Laboratory data

Measurements on La0.52Y0.48 (R-3m, 9-layer polytype) yield a unit cell of a = 3.7 Å, c = 26.62 Å.